Lithium indate (LiInO2)'s band gap is about 4.0 eV. For Li2SrTa2O7, the band gap is around 3.9 eV.